For Zr₃N₄ (I-43d), $E_g$ = 1.6 eV.

BaHf0.64Zr0.36S3 has a 1.96 eV band gap.

The valence and conduction bands of BaZr0.5Sn0.5O3 are separated by approximately 4.2 eV.

GeIrZr has no band gap: it is a metal.

OsZrP is a metal, with no band gap.

Another example is zirconium pyrovanadate, with a band gap of about 2.05 eV.